Cu3TbS3
Band gap: 1.62 eV

CuNb2O6
Band gap: 1.9 eV

LaNi4Cu
Band gap: 0 eV

CuIr2S4
Band gap: 0.15 eV

LaGdCuO4
Band gap: 1.8 eV

Cs5Cu3Cl6I2
Band gap: 3.74 eV

Cu2SrSiS4
Band gap: 3.04 eV

Cu2PbSiS4
Band gap: 1.69 eV

Mg2Cu
Band gap: 0 eV

Cu2CdGeSe4
Band gap: 1.2 eV